| Crystal | $E_g$ (eV) |
|---|---|
| zinc tin trioxide | 3.5 |
| Cd0.908Zn0.092Te | 1.56 |
| Zn2BHO4 | 5.33 |
| Cd0.877Zn0.123Te | 1.58 |
| Cd0.9766Zn0.0234Te | 1.51 |
| Zn0.1Cd0.9Te0.1S0.9 | 2.16 |